Experimental results

compound	transverse speed of sound (experimental) [km/s]
Mg3Al2Si3O12 (Ia-3d, from the shear modulus)	5.1
Cu2FeHf3S8 (Fd-3m, ceramic, 95% dense, thiospinel, 298 K)	2.2
PbGa6Te10 (P3221, ceramic, 95% dense, filled beta-Mn type, SnAl6Te10 type, 298 K)	1.6
Fe3C (Pnma, polycrystal, 98% dense, 295 K)	3.1
VPd3 (Fm-3m)	2.5
CuInTe2 (I-42d, polycrystal, 295 K)	1.9
Dy (P63/mmc)	1.8
Ti2AlN (P63/mmc, polycrystal)	5.1
HfCoSb (F-43m)	2.7
LuNi0.98Co0.02Sb (F-43m, 295 K)	2.6
Mg2SiO4 (Pnma, at room temperature, from the shear modulus and density)	5
CrAgSe2 (R3m, at room temperature, by the ultrasonic pulse-echo method)	1.8